Reported measurements

In the laboratory, KCl (Fm-3m, load 1.96 N) shows a Knoop hardness of 0.071 GPa.

According to lab measurements, ZnTe (F-43m) has a Knoop hardness of 1 GPa.

According to lab measurements, InSb (F-43m) has a Knoop hardness of 2.2 GPa.

According to lab measurements, ZnSe (F-43m) has a Knoop hardness of 1.3 GPa.